Band gap
- Mn(SbO2)2: 2.65 eV
- K3Sb (α): 1.1 eV